[measured] GaN (P63mc, 2 K): Height of the Fe3+/Fe2+ (0/-) acceptor level of dilute Fe on the Ga site above the valence-band maximum of GaN, from the onset of the charge-transfer absorption band (+/-0.005 eV): value = 2.863 eV
[measured] CsF (Fm-3m): Photon energy of the luminescence band of the F centre (a fluorine vacancy holding one electron) in CsF, emitted after excitation in its 1.88 eV absorption band and lattice relaxation: value = 1.43 eV
[measured] Fe (Fm-3m): Formation energy of one Fe vacancy in paramagnetic fcc (gamma) iron at high temperature (positive = costs energy; uncertainty 0.14 eV): value = 1.83 eV
[measured] TaNO (P21/c, powder): Direct optical band gap of gamma-TaON (C2/m, VO2(B) type), the metastable polymorph of P21/c beta-TaON. This is the gap itself, not a shift; the same sample's indirect gap is 2.03 eV: value = 2.59 eV
[measured] MgO (Fm-3m, nanostructure): Photon energy of the lowest of three visible absorption maxima (2.1, 2.3 and 2.4 eV) that Co2+ on Mg sites adds inside the MgO gap, at over 2.5 at% Co; an internal d-d transition (4F to 4P), not a band edge: value = 2.1 eV
[measured] C (Fd-3m, film): Photon energy of the cathodoluminescence peak that appears, with a phonon replica, in Be-doped diamond (about 1e16 to 1e18 Be per cm3); attributed to Be, whose lattice site is not established: value = 4.76 eV
[measured] Sb2Te3 (R-3m, 30 K): Binding energy below the Fermi level (positive = deeper) of the maximum of the occupied Cr 3d states in Sb2Te3 with Cr on 1.5% of the Sb sites: value = 1.7 eV
[measured] Mg (P63/mmc): Intrinsic formation energy of one vacancy in hcp magnesium, from the resistivity quenched in from the higher range of temperatures (positive means it costs energy to form): value = 0.93 eV